Table 5. Bandgap of some solids
Material	E_g (eV)
C4H19Cs19Hg7N4Se19	2.1
CuIn2Se3.5	1.22
Bi2Te2Se	0.3
Na2MnGe2Se6	1.93
Sn2SbS1.5Se0.5I3	1.55
SnSe2	1.0